Laboratory data

| composition | melting point [K], lab-measured |
|---|---|
| Zr2Ni7 (C2/m) | 1711 |
| MnCl2 (R-3m) | 927 |